How wide is the forbidden gap in Sr₃Al₂O₆? It's about 6.3 eV.

Ca₃Cu₂O₄Cl₂ is characterized by a forbidden gap of around 1.4 eV.

For LiNiO₂, the forbidden gap is 0.4 eV.

The conduction band of V₂O₅ lies 2.24 eV above its valence band.